KSnAsS₅ is a semiconductor with a gap of approximately 2.11 eV. For NaLiZnS₂, E_g = 3.41 eV. Take the gap of Pb₄(BO₃)₂SO₄ to be approximately 3.65 eV. For Pb₉As₄S₁₅, the gap is about 1.6 eV.